Values from experiment

CaTiO3 (Pnma, by solid-state nuclear magnetic resonance, on a powder, for Ca) by measurement -> field gradient asymmetry 0.75
NaNO3 (R-3c, by NMR, for O) by measurement -> field gradient asymmetry 0.8
SrSO4 (Pnma, by solid-state NMR, on a powder, for Sr) by measurement -> field gradient asymmetry 0.7
Li2SO4 (P21/c, by solid-state NMR, for S) by measurement -> field gradient asymmetry 0.91